CoSb₂ is a narrow-gap material with a gap of 0.17 eV.

It takes approximately 0.4 eV to lift an electron across the gap of ZnSnSb₂.

Consider Sn2SbS1.8Se0.2I3, which has a gap of 1.6 eV.

The conduction band of Cs3(Sb0.43Bi0.57)2Br9 lies 2.11 eV above its valence band.